Tb2Al3Si2 is a metal ($E_g$ = 0 eV). ScRuSi is a metal, with no bandgap.